Table 8. Band gap of some solids
Material	E_g (eV)
Zn₃Pb₃TeP₂O₁₄	4.9
BaNb₂O₆	3.77
BeO	10.6
BaCoSO	1.3